| Compound | Band gap (eV) |
|---|---|
| BaNb2O6 | 3.77 |
| BaIn2Se4 | 2.62 |
| Ba5In4Te4S7 | 2.13 |
| BaF2 | 10.59 |
| Ba4Hf1.056Zr2.944S12 | 1.88 |
| Ba2Sb2O2S3 | 2.78 |